Sr2ZnGe2OS6's band gap is 3.3 eV. It takes around 0.1 eV to lift an electron across the band gap of FeS. Take the band gap of KBi3S5 to be approximately 1.26 eV. BiSI is a semiconductor with a band gap of around 1.63 eV. The band gap of MgAl2S4 is 4.14 eV. S is characterized by a band gap of 2.6 eV.